BaPd(IO₃)₄ is a semiconductor. Its band gap is approximately 1.97 eV. BaNi₂P₂ has no band gap: it is a metal. The band gap of CsBa₂Nb₃O₁₀ is 3.25 eV. BaIrO₃ is a narrow-gap material whose band gap is 0.15 eV.